Some typical values of the band gap are 0.23 eV for cobalt triantimonide (CoSb₃), 4.0 eV for strontium pyroantimonate, 0 eV for dicopper antimonide (Cu₂Sb) and 0.07 eV for Ce₃Sb₄Au₃.